Laboratory data

| composition | value [nm], measured |
|---|---|
| TiAl (P4/mmm): Basal edge a of the four-atom face-centred L1_0 cell (sqrt(2) times the primitive a) of TiAl with 5.1 at.% Zr and 46.2 at.% Al; Zr-free TiAl has 0.4000 nm | 0.40453 |
| LiNbO3 (R3c): Wavelength of the UV absorption edge (where absorption reaches 20 cm-1) of as-grown LiNb0.55Ta0.45O3 (45% of Nb replaced by Ta) | 313.5 |